Monocalcium ferrite (CaFe2O4) is characterized by a band gap of 1.9 eV. Consider indium(III) hydroxide (In(OH)3), which has a band gap of about 5.15 eV. Na2Ta4O11 (E_g = 4.3 eV) is a wide-gap material. Another example is Ba8Al2IrO14, with a band gap of 0.7 eV. For Ca5Mg4(VO4)6, the band gap is about 2.59 eV. Barium molybdate exhibits a band gap of 4.43 eV.